RuS1.92 exhibits a bandgap of 1.29 eV.

Going from RuSe2 to RuSb2Te, the bandgap rises from 0.9 eV to 1.2 eV.

The accepted value for the bandgap of RuS1.96 is around 1.38 eV.

RhSe2 possesses a bandgap of approximately 0.6 eV.

What is the bandgap of CeRh? It has none, as it is a metal.

$E_g$(CuRhO2) = 1.9 eV.

For PrB2Rh2C, the bandgap is zero.

LaRhGe3 has no bandgap: it is a metal.

LaRh3 has a bandgap of 0 eV. It is a metal.